Values from experiment

- BiSeBr (Pnma, film): highest zone-centre phonon (lab-measured) 180 cm⁻¹
- GaSe (P63/mmc, hexagonal layered (beta)): highest zone-centre phonon (lab-measured) 306.4 cm⁻¹
- GeO2 (P42/mnm, rutile-type, 300 K): highest zone-centre phonon (lab-measured) 873 cm⁻¹
- PdSe2 (Pbca, orthorhombic puckered pentagonal layered, 300 K): highest zone-centre phonon (lab-measured) 271.5 cm⁻¹
- LiV2O5 (Pnma, orthorhombic layered): highest zone-centre phonon (lab-measured) 1005 cm⁻¹
- Bi2Se3 (R-3m): highest zone-centre phonon (lab-measured) 172.5 cm⁻¹
- Hg2Br2 (I4/mmm): highest zone-centre phonon (lab-measured) 220 cm⁻¹
- MnPS3 (C2/m, monoclinic layered, 10 K): highest zone-centre phonon (lab-measured) 584 cm⁻¹
- LaFeO3 (Pnma, at 80 K, by Raman scattering, on a powder): highest zone-centre phonon (lab-measured) 642 cm⁻¹
- Tb2O3 (Ia-3, at room temperature, by Raman scattering, on fragments of single crystals): highest zone-centre phonon (lab-measured) 576 cm⁻¹
- Lu3Al5O12 (Ia-3d, polycrystal, 295 K): highest zone-centre phonon (lab-measured) 864 cm⁻¹
- S (C2/c, 183 K): highest zone-centre phonon (lab-measured) 489 cm⁻¹
- Al2O3 (R-3c, corundum, 300 K): highest zone-centre phonon (lab-measured) 750 cm⁻¹
- BaSnF4 (P4/nmm, powder): highest zone-centre phonon (lab-measured) 467 cm⁻¹
- AlAs (F-43m, film, 1.7 K): highest zone-centre phonon (lab-measured) 362.1 cm⁻¹
- KF (Fm-3m): highest zone-centre phonon (lab-measured) 185.8 cm⁻¹